Table 4. Forbidden gap of some solids
Material	Eg (eV)
CuAlCl₄	4.39
BiSCl	1.89